Task: give the experimental result for KNa3Al4Si4O16 (P63).
Answer: unit cell a = 10.01 Å, c = 8.405 Å, 13.02 Å³ per atom

Q: What unit cell has been measured for PrHTe (P-6m2)?
A: a = 4.146 Å.